| Crystal | Bandgap (eV) |
|---|---|
| UIr2 | 0 |
| Ba3Ir4Ge16 | 0 |
| ThIrSi | 0 |
| Ca3Ir4Ge4 | 0 |